Take the gap of AgIn0.95Sn0.05O2 to be 2.05 eV.

What is the gap of AgMo6Se8? It has none, as it is a metal.

Ag2PbGeS4's gap is around 1.68 eV.

It takes about 1.1 eV to lift an electron across the gap of AgTlS2.